formula	unit cell (measured)
Ag2Mo2O7 (P-1)	a = 6.095 Å, b = 7.501 Å, c = 7.681 Å
H6C5SN2 (C2/c, 293 K)	10.63 Å³ per atom